## MnGa2Co (Fm-3m, powder, 300 K)
Experimental results
unit cell: a = 5.829 Å

## SiO2 (P42/mnm)
Experimental results
unit cell: a = 4.177 Å, c = 2.665 Å, 7.75 Å³ per atom

## CeTe (Fm-3m)
Experimental results
unit cell: a = 6.361 Å

## C8H20Cl2CoN4O4 (P-1, 150 K)
Experimental results
unit cell: 10.23 Å³ per atom

## Ga2MnPd (Fm-3m, powder)
Experimental results
unit cell: a = 6.063 Å

## DyAgSn (P63mc, powder)
Experimental results
unit cell: a = 4.683 Å, c = 7.344 Å

## Mn3GaC (Pm-3m, powder)
Experimental results
unit cell: a = 3.899 Å

## NaTiSi2O6 (C2/c, 240 K)
Experimental results
unit cell: 10.93 Å³ per atom

## Se (P21/c, 299 K)
Experimental results
unit cell: b = 9.083 Å

## Ba2InIrO6 (P-3m1)
Experimental results
unit cell: a = 5.873 Å, c = 14.626 Å, 14.56 Å³ per atom

## Ni0.194Au0.806 (Fm-3m, nanostructure)
Experimental results
unit cell: a = 3.98 Å

## NaP2H17C5N2O11 (P-1, 193 K)
Experimental results
unit cell: a = 6.666 Å, b = 6.676 Å, c = 15.571 Å

## NaB5H5 (P21/c, 2 K)
Experimental results
unit cell: 10.04 Å³ per atom

## Sc0.035Ga0.965N (P63mc, film)
Experimental results
unit cell: a = 3.198 Å, c = 5.192 Å

## SmHSO5 (P21/c, 100 K)
Experimental results
unit cell: 11.08 Å³ per atom

## Sr2GeSe4 (Ama2)
Experimental results
unit cell: a = 10.284 Å, b = 10.543 Å, c = 7.411 Å